| composition | quadrupole splitting [mm/s], lab-measured |
|---|---|
| AgTe4Au (P2/c, at 4.2 K, by Mössbauer spectroscopy, on a natural sample, for Au) | 2.8 |